Measured properties

In the laboratory, CdTe (F-43m) shows a Vickers hardness of 0.49 GPa.
According to lab measurements, TaNbVMoW (Im-3m, load 4.9 N) has a Vickers hardness of 5.25 GPa.